{"formula": "Nb0.25Mo0.75B2 (P6/mmm, calorimetric)", "source": "measured", "Debye temperature [K]": 740}
{"formula": "LaOs4P12 (Im-3, polycrystal, calorimetric)", "source": "measured", "Debye temperature [K]": 482}